Table 3. Band-gap energy of some solids
Material	Eg (eV)
Zn0.5Mg0.5Ga2O4	4.75
calcium magnesium nitride (CaMg2N2)	3.2